[lab-measured] TmZn (Pm-3m, 300 K): elastic constant C44 = 52.2 GPa
[lab-measured] RbCl (Fm-3m, 295 K): elastic constant C44 = 4.7 GPa
[lab-measured] Si(NiO2)2 (Fd-3m, 293 K): elastic constant C44 = 106 GPa
[lab-measured] Mg(OH)2 (P-3m1, brucite, trigonal, 300 K): elastic constant C44 = 21.7 GPa
[lab-measured] Lu3Al5O12 (Ia-3d): elastic constant C44 = 115 GPa
[lab-measured] PbTe (Fm-3m, at 10 K): elastic constant C44 = 14.9 GPa
[lab-measured] HgTe (F-43m): elastic constant C44 = 22.6 GPa
[lab-measured] Ta (Im-3m, at 25 °C, by ultrasonic pulse superposition, on a single crystal): elastic constant C44 = 82.5 GPa
[lab-measured] BaClF (P4/nmm): elastic constant C44 = 20.4 GPa
[lab-measured] AgCl (Fm-3m, at a low temperature, from ultrasonic speeds of sound, on a single crystal): elastic constant C44 = 6.89 GPa
[lab-measured] Fe0.105Ni0.895 (Fm-3m): elastic constant C44 = 139 GPa
[lab-measured] BP (F-43m): elastic constant C44 = 190 GPa
[lab-measured] Ca5P3O12F (P63/m, by ultrasound, on a single crystal): elastic constant C44 = 42.8 GPa
[lab-measured] Y2Ti2O7 (Fd-3m, at room temperature, by resonant ultrasound spectroscopy, on a single crystal): elastic constant C44 = 97.2 GPa
[lab-measured] Ti3Al (P63/mmc): elastic constant C44 = 64.1 GPa
[lab-measured] Ca3TaGa3(SiO7)2 (P321): elastic constant C44 = 41.5 GPa